Dibismuth trimolybdenum dodecaoxide is known to have a band gap of around 2.88 eV. Dysprosium chromite is a wide-gap material. Its band gap is about 3.28 eV. For BaPd(SeO3)2, $E_g$ = 2.15 eV. Lutetium manganite ($E_g$ = 1.1 eV) is a semiconductor.